Table 5. Forbidden gap of some solids
Material	E_g (eV)
Ho₄O₄Se₃	1.34
SnSe0.7Te0.3	0.64
bismuth selenoiodide	1.32
Na₈Mn₂(Ge₂Se₆)₂	1.95
Sr0.25Pb1.75GeSe4	1.45
CsAgSe₄	1.63
Eu₄O₄Se₃	1.26
RbSmGeSe₄	2.2
lanthanum sesquiselenide (La₂Se₃)	2.3
ytterbium(II) selenide (YbSe)	1.35